The accepted value for the band gap of BiSBr is 1.88 eV.

With a band gap of 1.56 eV, Cs₂Sn₂Br₃I₃ is a semiconductor.